Values from experiment

| compound | saturation moment per atom [μB], measured |
|---|---|
| Fe0.5Pt0.5 (Fm-3m, 4.2 K) | 1.48 |